In the laboratory, ZrRh3 (Pm-3m) shows a unit cell of a = 3.92 Å, 15.06 Å³ per atom.

In the laboratory, C2H5O4N8 (P-1, 100 K) shows a unit cell of 9.55 Å³ per atom.

According to lab measurements, Y3Fe5O12 (R-3) has a unit cell of a = 17.484 Å, c = 10.69 Å, 11.79 Å³ per atom.

In the laboratory, Bi2TeI (R-3m) shows a unit cell of a = 4.38 Å.

According to lab measurements, Sm2BiO2 (I4/mmm, powder) has a unit cell of a = 3.953 Å.

According to lab measurements, Cu3Sb0.94In0.06Se4 (I-42m, 98.2% dense) has a unit cell of a = 5.653 Å, c = 11.253 Å.

In the laboratory, TlH9C3 (P42/n, 150 K) shows a unit cell of a = 13.305 Å, c = 6.289 Å, 10.70 Å³ per atom.

In the laboratory, NiSnF6 (R-3) shows a unit cell of a = 5.152 Å, c = 13.763 Å.

In the laboratory, SbCl2O2F6 (P-1, 120 K) shows a unit cell of 17.05 Å³ per atom.

According to lab measurements, TeP2H16N2O13 (P-1) has a unit cell of 9.59 Å³ per atom.

In the laboratory, CuNi2Sn (Fm-3m) shows a unit cell of a = 5.932 Å, 13.05 Å³ per atom.

According to lab measurements, C4H11P2O6N (P-1, 293 K) has a unit cell of 8.75 Å³ per atom.